For RuSi, Eg = 0.26 eV.

For CdSiO3, Eg = 5.1 eV.

For Ru2Si3 (orthorhombic), Eg = 1.08 eV.

Ir4Lu5Si10 is metallic, so its band gap is 0 eV.

Mg3Al2Si3O12 is an insulator. Its band gap is around 8.7 eV.

Be2SiO4 possesses a band gap of about 8.5 eV.

TiSiRu2 is a narrow-gap material with a band gap of 0.24 eV.

Eg(Fe2SiSe4) = 0.66 eV.

Ag2BaSiS4 is known to have a band gap of approximately 2.2 eV.

How wide is the band gap in SiAs? It's 1.45 eV.